Cd0.5Ca0.5O possesses a bandgap of 2.83 eV. With a bandgap of approximately 4.27 eV, Cd₁₂Ge₁₇B₈O₅₈ is a wide-gap material.